GaP has a 2.26 eV band gap.

The conduction band of GeP lies around 0.9 eV above its valence band.

PdPAs is a narrow-gap material with a band gap of 0.45 eV.

C22H18NPCuI's band gap is 2.3 eV.